Values from experiment

formula & method & unit cell \\
\hline
CsGeB3O7 (Pna21, 293 K) & experiment & a = 9.542 Å, b = 9.823 Å, c = 7.009 Å, 13.69 Å³ per atom \\
Nd2Ni5B4 (C2/m) & experiment & 12.45 Å³ per atom \\
LaInCu2 (Fm-3m) & experiment & a = 6.856 Å, 20.14 Å³ per atom \\
YbRh0.84Co1.16Si2 (I4/mmm) & experiment & a = 3.934 Å, c = 9.764 Å \\
MgBHO3 (P21/c) & experiment & 8.51 Å³ per atom \\
Na0.99Cr0.99Ti1.01O4 (Pnma, 298 K) & experiment & a = 9.102 Å, b = 2.934 Å, c = 10.668 Å \\
TbAsO4 (Fddd) & experiment & a = 6.321 Å, b = 9.957 Å, c = 10.081 Å, 13.22 Å³ per atom \\
Mg1.5Fe0.5SiO4 (Imma) & experiment & a = 5.719 Å, b = 11.511 Å, c = 8.302 Å \\
Ba2ErSbO6 (Fm-3m) & experiment & a = 8.397 Å, 14.80 Å³ per atom \\
Ce2Pt2Pb (P4/mbm, powder) & experiment & a = 7.946 Å, c = 3.815 Å \\
TbCrO3 (Pnma, powder, 295 K) & experiment & a = 5.523 Å, b = 7.584 Å, c = 5.298 Å \\
Na3AlP3NO9 (P213, 293 K) & experiment & a = 9.274 Å, 11.73 Å³ per atom \\
CaCu1.75P2 (I4/mmm) & experiment & a = 4.014 Å, c = 9.627 Å \\
Nd3NiGaS7 (P63, powder) & experiment & c = 6.084 Å \\
ZrNiSn (F-43m, half-Heusler, 300 K) & experiment & a = 6.103 Å \\
BaSnO3 (Pm-3m, powder) & experiment & a = 4.117 Å \\
HfN1.33 (Fm-3m) & experiment & a = 4.506 Å \\
Dy3Co6Sn5 (Immm, polycrystal) & experiment & b = 9.676 Å \\
Ba2ZnO2Cl2 (I4/mmm, powder, 295 K) & experiment & a = 4.257 Å, c = 15.969 Å \\
Hf5Ge3 (P63/mcm, polycrystal) & experiment & c = 5.542 Å \\
CeNiC2 (Amm2, powder, orthorhombic CeNiC2-type, Amm2 setting, 300 K) & experiment & a = 3.875 Å, b = 4.548 Å, c = 6.16 Å \\
H7C6NO (Pbca, 200 K) & experiment & a = 5.733 Å, b = 13.347 Å, c = 14.593 Å, 9.30 Å³ per atom \\
BiSBr (Pnma, powder, 295 K) & experiment & c = 9.815 Å \\
Rb2HgO2 (I4/mmm) & experiment & a = 4.13 Å, c = 14.19 Å, 24.20 Å³ per atom \\